OsW2 is a metal (Eg = 0 eV).

Cu2WO4 is a semiconductor whose energy gap is approximately 1.97 eV.